Band gap
- LaNb3O9: 3.22 eV
- Ba2ZnTeO6: 3.52 eV
- Zn2In2O5: 2.9 eV
- Cu2PbO2: 1.7 eV
- magnesium metasilicate: 8.8 eV
- Sr2CaMoO6: 2.7 eV
- strontium pyroniobate (Sr2Nb2O7): 3.9 eV
- C4H10N2O4: 5.1 eV
- Ba2Ca(BO2)6: 6.97 eV
- CH4N2O: 6.18 eV